Consider KAl0.33Te1.67O6, which has an energy gap of about 2.05 eV. BaAl2S4 exhibits an energy gap of around 4.1 eV. The conduction band of CaGdAlO4 lies around 4.5 eV above its valence band. The energy gap of Cu2MnAl is 0 eV, as it is metallic.